compound	elastic constant C44 (measured) [GPa]
Fe81Ga19 (Im-3m)	124
Pd (Fm-3m, at room temperature, on a single crystal)	72
MoSi2 (I4/mmm)	204
Mg (P63/mmc)	16
GaPO4 (P3121)	38
KF (Fm-3m, at room temperature, on a single crystal)	12
Ti3Nb2 (Im-3m, 298 K)	40
KZnF3 (Pm-3m)	38
AlAs (F-43m, film)	57
As (R-3m)	22
LiTaO3 (R3c, at constant electric field, at about 296 K, from ultrasonic velocities, on a single crystal)	95
YAl3(BO3)4 (R32, 295 K)	75
Zr (P63/mmc)	33
KBr (Fm-3m, 3 K)	5.1
Sr(NO3)2 (Pa-3, 298 K)	16
TiN (Fm-3m, film)	163
Bi (R-3m, at 290 K, by ultrasonic pulse echo overlap, on a single crystal)	12
Nb (Im-3m, 300 K)	29
Nb (Im-3m, 77 K)	29
SrCl2 (Fm-3m, 195 K)	9.7
Mn3.019Sn0.981 (P63/mmc, 300 K)	52
Be2SiO4 (R-3)	91
Cr (Im-3m, 300 K)	101
Fe0.42Ni0.58 (Fm-3m)	122
V (Im-3m, 298 K)	43
Fe1.048Ni2.952 (Fm-3m)	119